Mn2Ga is a metallic conductor, and has no bandgap.

LuGa3 has a bandgap of 0 eV. It is a metal.

GaAs0.6P0.4 (Eg = 1.91 eV) is a semiconductor.

GaF3 is an insulator with a bandgap of about 9.8 eV.

Ga4SnS7 has a 3.1 eV bandgap.

Zn0.07Ga0.93N0.93O0.07 is characterized by a bandgap of approximately 2.89 eV.